BaBi4Ti4O15 has a band gap of around 3.3 eV. BaPd2As2 is a metal ($E_g$ = 0 eV). Li2BaGeSe4 and Ba3Si6O12N2 have band gaps of 2.4 and 5.25 eV, respectively. BaCd2P2 and BaGeOS2 have band gaps of 1.46 and 4.43 eV, respectively. BaAl2B2O7 is an insulator with a band gap of 6.19 eV. Cu2BaSnSe4 possesses a band gap of around 1.72 eV. Ba2InSbSe5 is known to have a band gap of about 1.92 eV. For BaMo6Se8, the band gap is zero.